| Compound | $E_g$ (eV) |
|---|---|
| yttrium orthotantalate | 5.1 |
| Ta₂Al | 0 |
| barium metatantalate (BaTa₂O₆) | 4.1 |
| sodium tantalate (NaTaO₃) | 4.0 |